TaFe₂ is metallic, so its band gap is 0 eV. Copper(II) tantalate (CuTa₂O₆)'s band gap is 2.4 eV. E_g(strontium bismuth tantalate) = 4.0 eV. The accepted value for the band gap of CsTaWO₆ is 3.5 eV. The band gap of Nb0.78Ta0.22CuO3 is approximately 1.97 eV. Ta₃Au has a band gap of 0 eV. It is a metal.